How wide is the band gap in Cd4GeSe6? It's about 1.77 eV. The conduction band of MnCd4Te5 lies 1.72 eV above its valence band. CdCr2Se4's band gap is around 1.3 eV. Take the band gap of CdSc2S4 to be approximately 2.3 eV.